The band gap of Zn3P2 (1.5 eV) is narrower than that of Zn5In2S8 (2.84 eV). It takes approximately 3.0 eV to lift an electron across the band gap of K2ZnTe2. The valence and conduction bands of Zn3Pb3TeV2O14 are separated by 3.68 eV. BaSrZnWO6 is known to have a band gap of approximately 3.5 eV. KZn2BO3Br2 is an insulator with a band gap of 5.93 eV. Zn2GeO4 exhibits a band gap of 4.68 eV. The band gap is 3.1 eV in ZnTiO3, against 2.21 eV in ZnP2 (P41212). What is the band gap of ZnCd3O4? It is around 2.8 eV.